Measured properties

formula, source, value [Å per at.% Al]
"Cu (Fm-3m): Slope of the cubic lattice constant of fcc Cu with substitutional Al content (Vegard coefficient), from a straight-line fit to the measurements of Seshadri et al.; positive means the lattice expands", experimental, 0.0031